Te2I possesses a bandgap of 0.69 eV. The valence and conduction bands of EuGa2Te4 are separated by 1.1 eV. What is the bandgap of CuTe2? It has none, as it is a metal. The valence and conduction bands of CsAgTeS3 are separated by approximately 2.4 eV.